For Al6Re, the band gap is zero. Al0.25Ga0.25In0.5P's band gap is approximately 2.25 eV.